The conduction band of V2PbO6 lies 2.6 eV above its valence band.

It takes 1.75 eV to lift an electron across the energy gap of Mn2V2O7.

Bi0.6Dy0.4VO4 is a semiconductor whose energy gap is about 2.62 eV.

VH0.5 has no energy gap: it is a metal.